Lutetium monosilicide (LuSi) is a metal (E_g = 0 eV).

The band gap of Lu2SO2 is about 4.48 eV.

The accepted value for the band gap of LuFeO3 is around 2.06 eV.

For LuMo6S8, the band gap is zero.

Lutetium lithium fluoride (LiLuF4) is known to have a band gap of around 11.0 eV.

E_g(lutetium(III) oxide) = 5.5 eV.

LuGG has a band gap of 5.53 eV.

Lu2O2Bi is a metallic conductor, and has no band gap.

LuIn3 has no band gap: it is a metal.

Li6PS5I is a wide-gap material whose band gap is about 3.91 eV.